The accepted value for the forbidden gap of RbSb is 0.88 eV. The accepted value for the forbidden gap of Rb4Pb(PSe4)2 is around 2.22 eV. RbPb2Cl5 has a 4.83 eV forbidden gap. Consider RbPAuSe3, which has a forbidden gap of 1.95 eV.